Laboratory data

- CdSe (P63mc, wurtzite to rock salt, 300 K): wurtzite to rock salt, on compression: value (experimental) 24.7 kb